For KCdCO₃F, the gap is about 5.11 eV. What is the gap of Ba₂B₅O₉Cl? It is around 6.56 eV. Going from indium germanate to cadmium metasilicate (CdSiO₃), the gap rises from 4.43 eV to 5.1 eV. The gap of Sr₂MnGe₂O₇ is about 3.5 eV. KZn₂BO₃Cl₂ ($E_g$ = 6.39 eV) is an insulator.